formula & method & refractive index \\
\hline
RbClO4 (Pnma, powder, at 589 nm, least principal value) & experiment & 1.465 \\
Al0.36Ga1.64O3 (R-3c, along c) & experiment & 1.897 \\
CdS (P63mc, at 671 nm, along c) & experiment & 2.45 \\
AlHO2 (Cmc21, at 589 nm, least principal value) & experiment & 1.646 \\